Task: give the experimental result for LuGeIr (Pnma).
Answer: unit cell a = 6.68 Å, b = 4.2 Å, c = 7.54 Å, 17.6 Å³ per atom

Q: What unit cell has been measured for BaAl2Te4 (P4/nbm)?
A: a = 8.52 Å, c = 6.71 Å, 34.8 Å³ per atom.

Task: give the experimental result for NaNdGa4S8 (Fddd).
Answer: unit cell a = 12.14 Å, b = 20.12 Å, c = 20.14 Å, 22.0 Å³ per atom

Q: What unit cell has been measured for TiO2 (P42/mnm)?
A: a = 4.59 Å, c = 2.96 Å, 10.4 Å³ per atom.

Task: give the experimental result for Co2B (I4/mcm, powder, 295 K).
Answer: unit cell a = 5.01 Å

Q: What unit cell has been measured for Mo5As4 (I4/m, powder)?
A: a = 9.6 Å, c = 3.28 Å.

Q: What unit cell has been measured for LiFe(MoO4)2 (P-1, 173 K)?
A: a = 6.76 Å, b = 7.18 Å, c = 7.24 Å.

Task: give the experimental result for Th7Ni3 (P63mc).
Answer: unit cell a = 9.86 Å, c = 6.23 Å, 26.2 Å³ per atom

Q: What unit cell has been measured for C10H3Br2Cl2IN2 (P1, 110 K)?
A: a = 6.89 Å, b = 9.06 Å, c = 11.77 Å.

Q: What unit cell has been measured for Ce2CuGa12 (P4/nbm, 298 K)?
A: c = 15.38 Å.

Q: What unit cell has been measured for AlP3O9 (I-43d)?
A: a = 13.63 Å, 12.2 Å³ per atom.

Task: give the experimental result for MgSc2S4 (Fd-3m).
Answer: unit cell a = 10.63 Å, 21.4 Å³ per atom

Q: What unit cell has been measured for Cr2N (P-31m)?
A: a = 4.81 Å, c = 4.48 Å, 10.0 Å³ per atom.

Task: give the experimental result for BaLi2Pb (Pmmn).
Answer: unit cell a = 4.97 Å, b = 7.17 Å

Task: give the experimental result for UFe6Ga6 (Immm, powder).
Answer: unit cell a = 5.06 Å

Task: give the experimental result for NdMg12 (I4/mmm).
Answer: unit cell a = 10.31 Å, c = 5.93 Å, 24.2 Å³ per atom

Q: What unit cell has been measured for Ho2CdS4 (Fd-3m, powder)?
A: a = 11.16 Å.

Task: give the experimental result for ScN (Fm-3m, film, 298 K).
Answer: unit cell a = 4.5 Å

Task: give the experimental result for KZnCO3F (P-6c2).
Answer: unit cell a = 5.02 Å, c = 8.36 Å

Q: What unit cell has been measured for H14RuS2N4O6 (P21/c)?
A: 8.6 Å³ per atom.

Q: What unit cell has been measured for LiCoPO4 (Pnma)?
A: a = 10.2 Å, b = 5.92 Å, c = 4.7 Å.

Task: give the experimental result for Hf2Al (I4/mcm, polycrystal).
Answer: unit cell a = 6.78 Å

Task: give the experimental result for ZnWO4 (P2/c, powder, wolframite).
Answer: unit cell a = 4.68 Å, b = 5.71 Å, c = 4.93 Å

Q: What unit cell has been measured for SnPHO3 (Cc, 295 K)?
A: a = 7.08 Å, b = 12.35 Å, c = 4.68 Å.

Q: What unit cell has been measured for C20H14MnO10 (P-1, 293 K)?
A: a = 6.7 Å, b = 6.98 Å, c = 10.42 Å.

Q: What unit cell has been measured for Cu2FeSnSe4 (I-42m)?
A: a = 5.71 Å.

Q: What unit cell has been measured for Ge0.87Sn0.13 (P63/mmc)?
A: a = 4.04 Å, c = 6.69 Å.

Task: give the experimental result for CuGeO3 (Pmma).
Answer: unit cell a = 8.5 Å, b = 2.93 Å, c = 4.8 Å, 12.0 Å³ per atom

Task: give the experimental result for Ni3(SeO3)3H2O (P-1, powder, triclinic selenite hydrate, 2 K).
Answer: unit cell a = 7.98 Å, b = 8.12 Å, c = 8.4 Å

Q: What unit cell has been measured for Be0.10Zn0.90O (P63mc, film)?
A: c = 5.12 Å.

Q: What unit cell has been measured for CdBiSe2Br (Pnma, 293.15 K)?
A: c = 13.14 Å.

Task: give the experimental result for Ti9O17 (P-1).
Answer: unit cell 10.4 Å³ per atom